The forbidden gap of CoBi is 0 eV, as it is metallic. CeCoSi has no forbidden gap: it is a metal.